The energy gap in LiCoPO4 amounts to around 4.6 eV.

For CeRu4P12, $E_g$ = 0.08 eV.

Rb2CdP2Se6 is a semiconductor with an energy gap of 2.58 eV.

FePS has a 0.25 eV energy gap.

The energy gap is 2.49 eV in CdAg2(PS3)2, against 2.28 eV in Cd2P2Se6.